{"formula": "LaRh6Si4 (P-6m2)", "source": "experimental", "unit cell": "a = 7.01 Å, c = 3.81 Å"}
{"formula": "BPH9C6I3 (P21/c, 143 K)", "source": "experimental", "unit cell": "16.2 Å³ per atom"}
{"formula": "C4H5O4N5 (Pc, 170 K)", "source": "experimental", "unit cell": "9.9 Å³ per atom"}
{"formula": "Re7B3 (P63mc, powder)", "source": "experimental", "unit cell": "a = 7.54 Å, c = 4.86 Å"}